Another example is AgIn₅S₈, with a band gap of 1.8 eV.

For BiAgOS, E_g = 1.5 eV.

The band gap in Ag₈GeS₆ amounts to 1.39 eV.

AgTe is a semiconductor. Its band gap is 0.73 eV.

Consider AgBr0.75I0.25, which has a band gap of 2.45 eV.

The conduction band of Ag₅SbS₄ lies around 1.6 eV above its valence band.